The bandgap in AgHgPS4 amounts to approximately 2.63 eV. The bandgap of CaHg5 is 0 eV, as it is metallic. Eg(K2Hg6S7) = 1.51 eV. The valence and conduction bands of CsHgSbSe3 are separated by approximately 1.65 eV. KHgC4 has no bandgap: it is a metal. Cd0.2945Hg0.7055Te is a narrow-gap material. Its bandgap is approximately 0.22 eV. Take the bandgap of Cd2Hg2Br2S2 to be approximately 2.41 eV. The accepted value for the bandgap of Hg3AsS4Cl is 2.41 eV. Going from Cd4HgTe5 to In1.2Ga0.8HgSe4, the bandgap rises from 1.05 eV to 1.79 eV.